Values from experiment

## SiC (P63mc, 1273 K): Linear thermal expansion coefficient of SiC in the zinc-blende (cubic 3C) structure at 1000 °C (the coefficient itself, not a difference from hexagonal SiC)
Measured results
value: 5.1 1e-6 1/K